Ag₈SiSe₆ is a semiconductor with a band gap of around 0.97 eV. Trisilicon tetranitride (Si₃N₄) has a wider band gap (5.05 eV) than iron monosilicide (FeSi) (0.06 eV). LaSi₁₀ is a metallic conductor, and has no band gap. The valence and conduction bands of Si0.096Ge0.882Sn0.022 are separated by 0.74 eV. CePtSi₃ has no band gap: it is a metal.